Laboratory data

TePb (Fm-3m): Slope da/dx of the cubic lattice constant of rock-salt Pb1-xCdxTe with the fraction x of Pb replaced by Cd, linear for x up to 0.11; negative means the lattice shrinks as Cd is added by measurement -> value -0.43 angstrom per unit x